silver monobromide
Band-gap energy: 2.6 eV

InSb2Se4Br
Band-gap energy: 1.35 eV